The bandgap in CaMg2AlN3 amounts to about 3.54 eV. With a bandgap of about 2.2 eV, lithium nitride is a semiconductor. With a bandgap of 0.89 eV, Sr3.00N0.97O0.050Bi1.060 is a semiconductor. Another example is Sr2Si5N8, with a bandgap of approximately 4.68 eV. Trititanium tetranitride (Ti3N4) is known to have a bandgap of 0.93 eV. $E_g$(MnAs3H4S6N) = 2.08 eV.